Some typical values of the bandgap are 0.36 eV for indium arsenide, 0 eV for SrPt2As2, 2.31 eV for AsI3(S8)3, 0 eV for molybdenum diarsenide, 0 eV for EuCuAs, 1.7 eV for zinc silicon diarsenide, 0 eV for niobium arsenide (NbAs), 0.56 eV for InAs0.81P0.19, 2.31 eV for Mn2As4H32S16N8 and 0 eV for Ba2Ti2Fe2As4O.